Take the band gap of SnO to be about 0.7 eV. Take the band gap of LiNiPO4 to be around 5.1 eV. For BiPO4 (P21/c), Eg = 3.85 eV. Eg(LaZnAsO) = 1.5 eV.